NdCrO3 is a wide-gap material. Its band gap is about 3.1 eV.

With a band gap of approximately 3.47 eV, Cu6Ge6O18 is a wide-gap material.

NaIn0.9Fe0.1O2 and MgGeO3 have band gaps of 2.8 and 5.68 eV, respectively.

Ti0.99Cu0.01O2 is a wide-gap material with a band gap of about 3.08 eV.

CaFeOS (Eg = 1.43 eV) is a semiconductor.

The conduction band of Sr2CrNbO6 lies 2.36 eV above its valence band.

What is the band gap of NaInO2? It is 3.9 eV.

Sr2Sb2O7 (Eg = 4.0 eV) is a wide-gap material.

YAl3(BO3)4 is an insulator with a band gap of 7.5 eV.